Experiments find that Cu3Au (Pm-3m) has an order-disorder temperature of 663 K.
Experiments find that FeNi3 (Pm-3m) has an order-disorder temperature of 770 K.